Experimental results

LiSi2N3 (Cmc21, powder, 293 K) | experimental | unit cell a = 9.213 Å, b = 5.298 Å, c = 4.78 Å
V2CoP2H8O14 (I4/m, 293 K) | experimental | unit cell a = 6.257 Å, c = 13.4 Å, 9.71 Å³ per atom